composition, source, formation enthalpy [kJ/mol]
"K2S (Fm-3m, 298 K)", lab-measured, -376.6
Cu8GeSe6 (P63cm), lab-measured, -321.4
"Cu3SbSe4 (I-42m, powder, 298 K)", lab-measured, -178.6
"MnCO3 (R-3c, 298.15 K)", lab-measured, -892
"ZrB2 (P6/mmm, 298 K)", lab-measured, -310
"Cu37.5Ni17Sn45.5 (P63/mmc, 298 K)", lab-measured, -1620
"TaMn2 (P63/mmc, give or take 0.026, by direct synthesis calorimetry)", lab-measured, -43
"Mo2N (I41/amd, powder, 298 K)", lab-measured, -81.89
"Ca2Ag7 (Cmcm, Yb2Ag7 type, orthorhombic)", lab-measured, -169.2
"Ag2S (P21/c, 298 K)", lab-measured, -32
"Mn7SiO12 (I41/acd, powder, braunite, 298.15 K)", lab-measured, -4261
Ti5Si4 (P41212), lab-measured, -683
"CsNO3 (P31, 298.15 K)", lab-measured, -506.1
"PbCO3 (Pnma, powder, 298.15 K)", lab-measured, -702.9
"Al4U (Imma, give or take 0.028, at 298 K, by solution calorimetry in liquid aluminium)", lab-measured, -126
Sm5Rh4 (Pnma), lab-measured, -598.5
"In7Ni3 (Im-3m, 298.15 K)", lab-measured, -176.9
"NdClO (P4/nmm, powder, 298 K)", lab-measured, -980
"Li2CrO4 (R-3, 298.15 K)", lab-measured, -1389
"CaMg(CO3)2 (R-3, powder, 298.15 K)", lab-measured, -2324
"FeBr2 (P-3m1, powder, 298.15 K)", lab-measured, -244.7
"IrGa (Pm-3m, 298 K)", lab-measured, -86.6
"Fe2O3 (R-3c, 298 K)", lab-measured, -823.5
"Zr2Ni7 (C2/m, powder)", lab-measured, -413.4
"HfAl3 (I4/mmm, give or take 0.021, at 300 K, by direct drop calorimetry)", lab-measured, -148
"ScCo2 (Fd-3m, powder)", lab-measured, -97.49
"FeH2SO5 (C2/c, 298.15 K)", lab-measured, -1243
"CsF (Fm-3m, 298 K)", lab-measured, -554.8
Na3AlH6 (P21/c), lab-measured, -238
FeAl (Pm-3m), lab-measured, -50
"CoCr2O4 (Fd-3m, 298 K)", lab-measured, -1430
"RuS2 (Pa-3, 298 K)", lab-measured, -205.9